Eg(Cu2BaGeS4) = 2.49 eV.

KCu3S2 is characterized by a forbidden gap of 1.46 eV.

The forbidden gap of Cu0.88Ga0.815Ge0.17S2 (2.15 eV) is narrower than that of Cu2MnGeS4 (2.21 eV).

CuTe2I has a forbidden gap of 1.2 eV.

In2Cu0.9AgTe4 is a semiconductor. Its forbidden gap is 0.89 eV.